CaTl₃
Bandgap: 0 eV

Tl₂TeI₆
Bandgap: 1.47 eV

Cs₂AgTlCl₆
Bandgap: 1.96 eV

Tl₂In₂SeS₃
Bandgap: 2.19 eV

TlInS₂
Bandgap: 2.2 eV

Tl₄SiSe₄
Bandgap: 1.7 eV

Tl₂Sn(AsSe₃)₂
Bandgap: 1.08 eV

CsTl0.84Cl3
Bandgap: 2.5 eV

Tl₂SnHgSe₄
Bandgap: 1.26 eV

Bi₆Tl₃
Bandgap: 0 eV